CaBi2
Band gap: 0 eV

PbBi2Se4
Band gap: 0.32 eV

bismuth stannate
Band gap: 2.75 eV

caesium sodium bismuth chloride (Cs2NaBiCl6)
Band gap: 3.42 eV